The valence and conduction bands of LiZnP are separated by approximately 2.04 eV.

BaZnBi₂ is a metal, with no bandgap.

ZnGeGaN₃ has a 3.03 eV bandgap.

Cs₂ZnGe₃Se₈ possesses a bandgap of 2.31 eV.